$E_g$(Sr3Sc2Ag2Se2O5) = 2.4 eV.

RbSmGeSe4 has a wider energy gap (2.2 eV) than Gd1.05Sc0.95Se3 (1.2 eV).

Consider CdGa2S2Se2, which has an energy gap of approximately 2.67 eV.

For PbTe0.65Se0.35, $E_g$ = 0.3 eV.

The energy gap of BaGdCuSe3 is approximately 1.96 eV.